Ag₅Pb₂O₆ is metallic, so its band gap is 0 eV.

Li0.6Ag0.4GaS2 is a wide-gap material. Its band gap is approximately 3.4 eV.

AgTlTe₂'s band gap is approximately 0.6 eV.

It takes 1.7 eV to lift an electron across the band gap of AgGaSnSe₄.

Silver bismuth ditelluride (AgBiTe₂) (E_g = 0.3 eV) is a narrow-gap material.

For Cu0.75Ag0.2InTe2, the band gap is 0.93 eV.